The conduction band of Bi0.6Sb1.4Te3 lies around 0.18 eV above its valence band.

Ge30P16Te8 possesses a forbidden gap of 0.62 eV.

Cu2Ga4Te7 has a 1.04 eV forbidden gap.

K2TeI6 (Eg = 1.38 eV) is a semiconductor.

What is the forbidden gap of Li2TeS3? It is around 1.95 eV.

The accepted value for the forbidden gap of PbGd2Te4 is 0.46 eV.

The forbidden gap of CuTe2Cl is around 1.2 eV.

Take the forbidden gap of Bi2Te1.584S1.416 to be 0.2 eV.

NdCuTeO is a semiconductor with a forbidden gap of 2.26 eV.

K6CdTe4 is a semiconductor with a forbidden gap of around 2.51 eV.